Another example is EuZn2Sb2, with a bandgap of 0.45 eV. Zn0.83Cd0.17Se is known to have a bandgap of approximately 2.49 eV.